Table 6. Band-gap energy of some solids
Material	$E_g$ (eV)
KBr	7.4
Cs2TeBr6	2.2
Re6S8Br2	1.7
RbPb2Br5	3.51